Band-gap energy
- dysprosium oxide chloride: 5.72 eV
- CsZnDyTe3: 2.12 eV
- CsCdDySe3: 2.57 eV
- DyNiSb: 0.13 eV